Some typical values of the band gap are 0 eV for NpN, 7.56 eV for LiBO2, 3.8 eV for TeO2, 3.84 eV for La3WO6Cl3, 2.74 eV for C24H26N2O2S2 and 3.67 eV for La4Ge3S6O6.